CsMgCl3 is known to have a gap of 8.5 eV. The valence and conduction bands of BaMg3SiN4 are separated by approximately 4.0 eV. The valence and conduction bands of MgTi2(PO5)2 are separated by 3.37 eV. The accepted value for the gap of MgSiN2 is 5.6 eV.